formula & method & value [K] \\
\hline
AlCrCo2 (Fm-3m, polycrystal): Curie temperature (ferromagnetic order; the temperature itself, not a shift) of Co2CrAl with 40% of the Cr replaced by Fe (Co2Cr0.6Fe0.4Al) & experiment & 760 \\